Table 1. Forbidden gap of some solids
Material	Eg (eV)
Te₂V₂O₉	2.0
Sr₂GaO₃CuS	2.43
CsTi0.5W1.5O6	3.5
strontium tetraborate (SrB₄O₇)	10.33
K₂La₂Ti₃O₁₀	3.6
europium(II) orthosilicate	2.5
hexavanadium tridecaoxide (V₆O₁₃)	0.12
Dy₂Mo₂O₇	0.17
Cs₂HgSe₂(H₂O)₂	2.4
bismuth silicon oxide	3.25